Values from experiment

| composition | value [1e-3 muB per formula unit], experimental |
|---|---|
| Mn3Ge (P63/mmc, in the basal plane): Residual weak ferromagnetic moment per formula unit, field in the ab plane, of the triangular antiferromagnet with excess Mn on Ge sites, Mn3.18Ge (approximate; the net moment itself, not a change) | 20 |